Values from experiment

Hg3AsSe4Br (P63mc, 293 K) | measured | unit cell a = 7.714 Å, c = 9.485 Å